What is the bandgap of Nb6Sn5? It has none, as it is a metal. NbSn2 has a bandgap of 0 eV. It is a metal. SnB2O3F2 ($E_g$ = 5.1 eV) is an insulator. Cu1.85Zn0.66Cd0.44SnS4.1 has a bandgap of 1.41 eV. The bandgap of CsSn0.28Ge0.72Br3 is 2.3 eV. AgIn0.95Sn0.05O2 has a 2.05 eV bandgap. The conduction band of SnS1.7Se0.3 lies 1.87 eV above its valence band. SnS1.2Se0.8 possesses a bandgap of around 1.71 eV. What is the bandgap of ScV6Sn6? It has none, as it is a metal. HgSn is metallic, so its bandgap is 0 eV.